For ScCuCa0.03O2, E_g = 3.9 eV. CuPb₁₃Sb₇S₂₄ is a semiconductor. Its band gap is about 1.44 eV. KCuLa₂S₆ is known to have a band gap of about 2.4 eV. For Cu₂Ga₄Te₇, the band gap is 1.04 eV. Take the band gap of Cu2.09Zn1.06Ge0.95Se4 to be 1.31 eV. BaCu₃InS₄ (E_g = 2.02 eV) is a semiconductor.